| Crystal | Band gap (eV) |
|---|---|
| TlErP2Se6 | 2.13 |
| Li2BaGeSe4 | 2.4 |
| RbHgSbSe3 | 1.75 |
| Cu2Se | 1.2 |
| TbMo6Se8 | 0 |
| SbSeI | 1.7 |